Values from experiment

composition & method & unit cell \\
\hline
KEuGe2O6 (C2/c, 293 K) & experiment & 14.78 Å³ per atom \\
Bi2WO6 (Pca21, 296 K) & experiment & a = 5.434 Å, b = 16.432 Å, c = 5.456 Å, 13.53 Å³ per atom \\
Hf6CoBi2 (P-62m, polycrystal) & experiment & a = 7.778 Å, c = 3.626 Å \\
NiTe2 (P-3m1, powder, 295 K) & experiment & a = 3.855 Å, c = 5.267 Å \\